Na0.35K0.65AsSe2
Band-gap energy: 2.01 eV

Mn₂As₄H₃₂S₁₆N₈
Band-gap energy: 2.31 eV

RuAsS
Band-gap energy: 1.2 eV

AsP
Band-gap energy: 0.23 eV

Ba2As1.25Sb0.75S5
Band-gap energy: 1.82 eV

Ga0.5In0.5As
Band-gap energy: 0.72 eV

aluminum arsenide
Band-gap energy: 2.16 eV

EuAuAs
Band-gap energy: 0 eV

zinc diarsenide
Band-gap energy: 0.92 eV

Ba₂Ti₂Fe₂As₄O
Band-gap energy: 0 eV